Values from experiment

Rb3Mo12PO40 (Pn-3m, 293 K) was studied experimentally, and its unit cell equals a = 11.675 Å, 14.21 Å³ per atom.
As measured, NbFe2 (P63/mmc, powder, 300 K) is found to have a unit cell of a = 4.843 Å, c = 7.9 Å.
ThSi2 (P6/mmm) was studied experimentally, and its unit cell equals a = 4.136 Å, c = 4.126 Å.
As measured, Cs2GeS4 (C2/m, 293 K) is found to have a unit cell of 32.09 Å³ per atom.
As measured, Ca3Zn2P2H4CO14 (Cc, 298 K) is found to have a unit cell of 11.16 Å³ per atom.
Ba0.75Ca0.25TiO3 (P4mm, ceramic, tetragonal perovskite, 300 K) was studied experimentally, and its unit cell equals a = 3.976 Å, c = 4.02 Å.
KScP2O7 (P21/c, 293 K) was studied experimentally, and its unit cell equals 14.15 Å³ per atom.
V2O3 (Ia-3, powder, cubic bixbyite, 4 K) was studied experimentally, and its unit cell equals a = 9.382 Å.
As measured, CeVO4 (I41/amd, powder, zircon) is found to have a unit cell of a = 7.399 Å, c = 6.482 Å.
As measured, K2TeS3 (P21/c, 293 K) is found to have a unit cell of 31.75 Å³ per atom.
CsNaMoH4O6 (P212121, 295 K) was studied experimentally, and its unit cell equals a = 6.379 Å, b = 8.631 Å, c = 13.67 Å, 14.47 Å³ per atom.
As measured, Ce3ZrO8 (Fm-3m) is found to have a unit cell of a = 5.346 Å.
CuInP2Se6 (P-31c, powder) was studied experimentally, and its unit cell equals a = 6.402 Å, c = 13.35 Å.
As measured, C4H2O3F6 (P212121, 200 K) is found to have a unit cell of a = 5.995 Å, b = 6.401 Å, c = 18.564 Å, 11.87 Å³ per atom.
As measured, MnCoP (Pnma) is found to have a unit cell of a = 5.96 Å, b = 3.49 Å, c = 6.717 Å, 11.64 Å³ per atom.
Al2.776Ni5.149Hf0.072B0.003 (Cmmm) was studied experimentally, and its unit cell equals a = 7.475 Å, b = 6.727 Å, c = 3.732 Å.